YbCdSn is a metal, with no band gap.

For CdP2, the band gap is approximately 2.02 eV.

For CdTeO3, the band gap is 3.9 eV.

For Cd3Se3O10, the band gap is around 4.39 eV.

The valence and conduction bands of Cd4SiSe6 are separated by about 1.95 eV.

The conduction band of Cs2Cd3Te4 lies about 2.45 eV above its valence band.